Measured properties

| formula | band gap [eV], experimental |
|---|---|
| MgWO4 (P2/c, excitation threshold of thermally stimulated luminescence, 77 K) | 4.95 |
| CsGeI3 (R3m) | 1.6 |
| ZnCu2GeSe4 (I-4, film) | 1.4 |
| PbO (Pbcm, orthorhombic beta) | 2.5 |
| KPb2C2O6F (P63/mmc, UV-vis absorption edge) | 3.9 |
| Ni0.96Mn0.04O (R-3m, film, UV-visible absorption) | 3.52 |
| Sb0.67Bi0.33SI (Pnma, film) | 1.62 |
| Na6ZnS4 (P63mc, diffuse reflectance) | 3.47 |
| ZnS (P63mc) | 3.87 |
| Rb0.8Cs0.2PbBr3 (Pnma, 3D perovskite, optical spectroscopy of films) | 2.6 |
| MnCr2O4 (Fd-3m, optical conductivity onset from reflectivity, 10 K) | 2.5 |
| EuFeO3 (Pnma, nanostructure, diffuse reflectance) | 2.39 |